Cu2MgSnS4
Forbidden gap: 1.6 eV

SnSe0.8Te0.2
Forbidden gap: 0.6 eV

K2SnAs2S6
Forbidden gap: 1.89 eV

SnS
Forbidden gap: 1.08 eV

SnS0.34Se1.66
Forbidden gap: 1.41 eV

Li2CoSnS4
Forbidden gap: 2.42 eV